[lab-measured] NaCl (Fm-3m, 298 K): relative change of the thermal conductivity per GPa of pressure (positive for a rise), near ambient pressure, from measurements up to 2 GPa at about 298 K: value = 31 %/GPa